Table 9. Band gap of some solids
Material	E_g (eV)
nickel dichloride (NiCl2)	4.7
Hg7InS6Cl5	2.54
niobium pentachloride	2.7
cesium sodium iron chloride	2.07
Bi4Cl3IO4	2.24
bismuth thiochloride	1.89
tritellurium dichloride (Te3Cl2)	1.52
Hg3Te2Cl2	2.63
lithium chloride	9.4
cobalt(II) chloride (CoCl2)	3.35